Measured properties

PrCuO2 (R-3m, powder) | measured | unit cell a = 3.752 Å, c = 17.086 Å
TmSb (Fm-3m) | measured | unit cell a = 6.083 Å, 28.14 Å³ per atom
TlBr (Pm-3m) | measured | unit cell a = 3.984 Å
UFeSe3 (Cmcm, 297 K) | measured | unit cell a = 3.946 Å, b = 12.214 Å, c = 9.121 Å, 21.98 Å³ per atom
ThRh3 (Pm-3m) | measured | unit cell a = 4.173 Å, 18.17 Å³ per atom
K2IrBr6 (Fm-3m, 200 K) | measured | unit cell a = 10.264 Å
La2NiSb (Pnma) | measured | unit cell a = 8.256 Å, b = 4.522 Å, c = 11.955 Å
Tm0.1Sc0.242Y1.658O3 (Ia-3) | measured | unit cell a = 10.503 Å
C6H13O2N (P1, 140 K) | measured | unit cell 7.99 Å³ per atom
C22S2Cl9 (P-1, 193 K) | measured | unit cell 16.78 Å³ per atom
CaPdPb (P-62m) | measured | unit cell a = 7.845 Å, c = 3.883 Å, 23.00 Å³ per atom
RbGd2CuSe4 (Cmcm, 153 K) | measured | unit cell a = 4.157 Å, b = 14.227 Å, c = 14.409 Å
Nb3In (Pm-3n, powder) | measured | unit cell a = 5.3 Å
SrScCuS3 (Cmcm, powder) | measured | unit cell a = 3.834 Å, b = 12.863 Å, c = 9.727 Å
Fe2Mo (P63/mmc, powder) | measured | unit cell a = 4.745 Å, c = 7.734 Å
TmBi2ClO4 (P4/mmm) | measured | unit cell a = 3.833 Å, c = 8.868 Å, 16.29 Å³ per atom
H12C5NCl (P21/c, 291 K) | measured | unit cell 9.64 Å³ per atom
KC3O5N4H (P-1, 173 K) | measured | unit cell 12.18 Å³ per atom
CuF2 (P21/c, powder, 4.2 K) | measured | unit cell a = 3.294 Å, b = 4.568 Å, c = 5.358 Å
Mo0.3W0.7 (Im-3m) | measured | unit cell a = 3.16 Å
Gd2Ti2O7 (Fd-3m) | measured | unit cell a = 10.196 Å
AgGaO2 (R-3m, 3-layer polytype, powder) | measured | unit cell a = 2.989 Å, c = 18.534 Å
FeSb2 (Pnnm, marcasite) | measured | unit cell a = 5.825 Å, b = 6.531 Å, c = 3.195 Å
C9H8INO2S (P-1, 298 K) | measured | unit cell 12.69 Å³ per atom